KEuSiS4
Gap: 1.72 eV

K2EuSiSe5
Gap: 2.0 eV

K2TeI6
Gap: 1.38 eV

KThCuS3
Gap: 2.95 eV

KP15
Gap: 1.8 eV

KSnAs
Gap: 0.65 eV

K2Zn3Se4
Gap: 3.0 eV

KSnSb
Gap: 0.54 eV

K3Li2Nb5O15
Gap: 3.2 eV

KCeSiS4
Gap: 2.68 eV